Measured properties

[measured] Cr2CuSe4 (Fd-3m, 293 K): Octahedral (Cr,Ti)-Se bond length, averaged over the Cr and Ti that share the site, in CuCr1.5Ti0.5Se4 (25% of Cr replaced by Ti): value = 2.533 A
[measured] Ni (Fm-3m, polycrystal): Distance from substitutional Ru to its second-neighbour Ni shell in fcc Ni with 2 at.% Ru (uncertainty 0.02 A; the same as in pure Ni within error): value = 3.51 A
[measured] AlF3 (R-3c, powder, 295 K): Hexagonal lattice constant a when compressed to 18.3 GPa (4.9295 Å at zero pressure): value = 4.379 A
[measured] Sm2MnNiO6 (P21/c, film): Out-of-plane lattice constant (long axis c of the P21/n cell) of a film with 5% Ni/Mn antisite disorder (Ni and Mn swapped, by EXAFS); the best-ordered reference, unchanged within the 0.003 A error at 19% and 47%: value = 7.608 A
[measured] BaTiO3 (R3m, film): Common in-plane pseudocubic lattice constant (+/-0.01 A) of a (001) BaTiO3/BaZrO3 superlattice of period 11 nm (nominally 60% BaZrO3 by thickness) at room temperature; between bulk BaTiO3's 3.992 A and bulk BaZrO3's 4.192 A: value = 4.14 A
[measured] Cu (Fm-3m, nanostructure, 383 K): Nearest-neighbour Cu-Cu distance in bcc copper particles about 1.3 nm across at 110 degC, shorter than the 2.556 A of bulk fcc Cu (the small particle size may also contribute to the shortening): value = 2.498 A
[measured] AgAlS2 (I-42d): Lattice constant c (hexagonal axes, one formula unit per cell) of the trigonal P3m1 phase AgAlS2-II, formed from chalcopyrite (I-42d) AgAlS2 at 25 kbar and 300 °C: value = 6.84 A
[measured] GaAs (F-43m, film): Fe-As nearest-neighbour bond length around Fe on the Ga site in GaAs with 1.5% of Ga replaced by Fe (fitted coordination 3.6); shorter than the host Ga-As bond of 2.45 Å: value = 2.41 A